Yttrium oxyorthosilicate (Y₂SiO₅) exhibits a band gap of 6.69 eV. Ba₂YInTe₅ possesses a band gap of about 1.36 eV. Y6Ge2.5S14 is a semiconductor whose band gap is about 1.71 eV. Ge₁₀Rh₄Y₅ is a metallic conductor, and has no band gap. What is the band gap of YB₂Ru₃? It has none, as it is a metal. Bi₂YO₄Cl is characterized by a band gap of 2.5 eV.